Laboratory data

When C24H12B2N4S4 (P-1, 173 K) is measured, the unit cell is a = 7.803 Å, b = 7.855 Å, c = 9.867 Å.
Researchers measured Fe2NiSe4 (C2/m) and found that its unit cell is b = 3.56 Å.
When CoSb3 (Im-3) is measured, the unit cell is a = 9.039 Å.
Researchers measured NaMnO2 (C2/m) and found that its unit cell is 10.70 Å³ per atom.
Researchers measured ZrFeSi (Pnma) and found that its unit cell is a = 6.402 Å, b = 3.934 Å, c = 7.184 Å.
Researchers measured C6H4BBrO2 (C2/c, 120 K) and found that its unit cell is a = 10.725 Å, b = 10.068 Å, c = 7.208 Å.
When Nd2CuO4 (I4/mmm, 293 K) is measured, the unit cell is a = 3.949 Å, c = 12.187 Å, 13.57 Å³ per atom.
Researchers measured VGaNi2 (Fm-3m) and found that its unit cell is a = 5.806 Å, 12.23 Å³ per atom.
When NaTaGeO5 (C2/c) is measured, the unit cell is a = 6.834 Å, b = 8.903 Å, c = 7.389 Å.
Researchers measured ZnPH3C4N2O3 (P21/c, 293 K) and found that its unit cell is 11.05 Å³ per atom.
When YB4 (P4/mbm) is measured, the unit cell is a = 7.11 Å, c = 4.02 Å, 10.16 Å³ per atom.
Researchers measured Cs2AgVS4 (Fddd) and found that its unit cell is a = 5.846 Å, b = 13.943 Å, c = 24.241 Å.